Sr2V2O7 is known to have a band gap of 2.97 eV. ErV2BiO8 is characterized by a band gap of approximately 2.63 eV.